Going from LiLaSiS₄ to Li₂SrSiS₄, the bandgap rises from 3.71 eV to 3.94 eV. Li₂ZnGeSe₄ possesses a bandgap of about 2.5 eV. La₃In is a metal (Eg = 0 eV). LaNiSn is a metallic conductor, and has no bandgap. What is the bandgap of La₂Au₃Sn₆? It has none, as it is a metal.